Band gap
- Ti₄AlN₃: 0 eV
- K0.5Bi0.5TiO3: 3.01 eV
- Ti₂InC: 0 eV
- Ti0.77Ge0.23O2: 3.03 eV